formula & method & value [ratio to ambient volume] \\
\hline
ThO2 (Fm-3m, powder): Relative cell volume V/V0 of the fluorite phase under 21.66 GPa at room temperature (below 1: smaller than at ambient pressure) & experiment & 0.9166 \\